The band gap of RbPbCO₃F is around 4.1 eV.

Going from K0.3MoO3 to Pr₂O₃, the band gap rises from 0.15 eV to 3.8 eV.

What is the band gap of SrRuO₃? It has none, as it is a metal.

$E_g$(NaV₂O₅) = 0.9 eV.

The valence and conduction bands of KIO₃ are separated by about 4.02 eV.

Li₃PO₄ is an insulator with a band gap of 8.0 eV.

Consider YMn₂O₅, which has a band gap of 1.21 eV.

$E_g$(CsCa₂Nb₃O₁₀) = 3.65 eV.

It takes 2.95 eV to lift an electron across the band gap of AgAlO₂.